Gap
- YTaN2O: 2.1 eV
- Ta2PdSe6: 0 eV
- LiNb0.55Ta0.45O3: 3.97 eV
- Ta: 0 eV
- Sr5Ta4O15: 4.75 eV
- Li3TaO4: 4.65 eV